Values from experiment

[lab-measured] Ca (Fm-3m): Debye temperature = 229 K
[lab-measured] BiPdSe (P213, calorimetric): Debye temperature = 186 K
[lab-measured] Rh (Fm-3m, polycrystal, calorimetric): Debye temperature = 529 K
[lab-measured] CeFe9Si4 (I4/mcm, polycrystal, calorimetric): Debye temperature = 406 K
[lab-measured] RuBr3 (R-3, powder, BiI3-type honeycomb, calorimetric): Debye temperature = 159 K
[lab-measured] TiOCl (P21/m, low-temperature dimerised phase, calorimetric): Debye temperature = 210 K
[lab-measured] Ti0.0333Hf0.0333Ta0.0333Nb0.9 (Im-3m, calorimetric): Debye temperature = 253 K
[lab-measured] AgCuVO4 (Pnma, powder, orthorhombic, calorimetric): Debye temperature = 342 K
[lab-measured] Mg4Pd7As6 (Im-3m, polycrystal, calorimetric): Debye temperature = 228 K
[lab-measured] NbSi2 (P6422, elastic): Debye temperature = 688 K
[lab-measured] PdSn4 (Ccce, orthorhombic PtSn4-type, calorimetric): Debye temperature = 230 K
[lab-measured] CoSe2 (Pa-3, calorimetric): Debye temperature = 345 K
[lab-measured] Pt3In2 (P63/mmc, ceramic, hexagonal Pt3Tl2 type, calorimetric): Debye temperature = 254 K
[lab-measured] Hf3Fe(CuS4)2 (Fd-3m, elastic): Debye temperature = 270 K
[lab-measured] La (P63/mmc): Debye temperature = 150 K
[lab-measured] GeSb2Te4 (R-3m, trigonal layered septuple-layer structure with Ge/Sb site disorder, calorimetric): Debye temperature = 164 K
[lab-measured] Al2Ru (Fddd, ceramic, orthorhombic TiSi2 type, elastic): Debye temperature = 520 K
[lab-measured] Cu2ZnGeSe4 (I-42m, polycrystal, elastic): Debye temperature = 260 K
[lab-measured] Nb3Ga (Pm-3n, calorimetric): Debye temperature = 280 K
[lab-measured] Ca3Rh4Sn13 (Pm-3n, polycrystal, calorimetric): Debye temperature = 213 K
[lab-measured] SrLa2Al2O7 (I4/mmm, polycrystal, 88.1% dense, elastic): Debye temperature = 586 K
[lab-measured] Mo0.96Zr0.04B2 (P6/mmm, calorimetric): Debye temperature = 760 K
[lab-measured] KNiF3 (Pm-3m, elastic, 295 K): Debye temperature = 479 K
[lab-measured] V0.1Nb0.9 (Im-3m, calorimetric): Debye temperature = 266 K
[lab-measured] LaAl2 (Fd-3m, calorimetric): Debye temperature = 352 K
[lab-measured] Mg3Al2Si3O12 (Ia-3d, elastic): Debye temperature = 789 K
[lab-measured] Mg3Sb1.4925Bi0.4975Te0.01 (P-3m1, elastic): Debye temperature = 218 K
[lab-measured] Sr2MnZn2As2O2 (I4/mmm, polycrystal, calorimetric): Debye temperature = 252 K
[lab-measured] Nb1.02Mn1.98 (P63/mmc, calorimetric): Debye temperature = 430 K
[lab-measured] Cs (Im-3m): Debye temperature = 40 K
[lab-measured] PtSbS (P213, ceramic, ullmannite-type cubic, calorimetric): Debye temperature = 256 K
[lab-measured] Ir0.58Rh0.36Se2 (Pa-3, pyrite, cation deficient, calorimetric): Debye temperature = 242 K